KAgCdS₂
Bandgap: 1.92 eV

K₃Sm(AsS₄)₂
Bandgap: 2.2 eV

KB₃P₂S₁₀
Bandgap: 3.49 eV

KPAuSe₃
Bandgap: 1.93 eV

K₂Ag₂SnS₄
Bandgap: 2.66 eV

potassium vanadium trioxide
Bandgap: 3.1 eV